ScPd2Sn is a metallic conductor, and has no bandgap.

What is the bandgap of ScGa3? It has none, as it is a metal.

How wide is the bandgap in NaScTe2? It's 1.2 eV.

For B4Ru4Sc, the bandgap is zero.

The bandgap of Ba3Sc0.5In1.5O5Cu2S2 is about 2.09 eV.

The bandgap in ScTlS2 amounts to 1.51 eV.

Gd1.05Sc0.95Se3 is characterized by a bandgap of 1.2 eV.

Ru2Sc is a metallic conductor, and has no bandgap.

Sc3NiC4 has no bandgap: it is a metal.

It takes around 2.05 eV to lift an electron across the bandgap of ScCuS2.